Values from experiment

formula	unit cell (measured)
Sr0.9955Pr0.003Ti0.4Zr0.6O3 (I4/mcm)	a = 5.69 Å, c = 8.023 Å
Ga2PdBr8 (C2/m)	33.46 Å³ per atom
Ni0.91Mo0.09 (Fm-3m)	a = 3.565 Å
NiTeO3 (Pnma, powder)	a = 5.959 Å, b = 7.503 Å, c = 5.214 Å
C10H8Br2N2Zn (P-1, 212 K)	12.95 Å³ per atom
KNbO3 (Pm, nanostructure, 298 K)	b = 3.991 Å
Y2CrCoO6 (Pnma, 295 K)	b = 7.46 Å
YTaO4 (P2/c, powder)	a = 5.108 Å
Gd2Mn3Sb4S12 (C2/m, 293 K)	22.04 Å³ per atom
Sc2In (P63/mmc, powder)	a = 5.05 Å, c = 6.3 Å
Ho2SeO2 (P-3m1)	a = 3.807 Å, c = 6.766 Å, 16.98 Å³ per atom
MnTe (P63/mmc)	a = 4.15 Å, c = 6.76 Å, 25.20 Å³ per atom
Co2ZrSn (Fm-3m)	a = 6.249 Å
CuNi3 (Fm-3m)	a = 3.549 Å
V3Sn (Pm-3n)	a = 4.975 Å, 15.39 Å³ per atom
TiZnO3 (R-3)	a = 5.078 Å, c = 13.924 Å